Values from experiment

Mn4Al11 (P-1): Site preference of Cr substituting for Mn in Mn4Al11: refined Cr occupancy of metal site M2 (0.857, 0.403, 0.700) in Mn2.26Cr1.74Al11, where 43.5% of the Mn is replaced. It is above the random value of 0.435, so Cr slightly prefers this site by measurement -> value 0.51 Cr fraction of the site